Experimental results

## Li2.5As0.5Se0.5 (Fm-3m)
Measured results
unit cell: a = 6.113 Å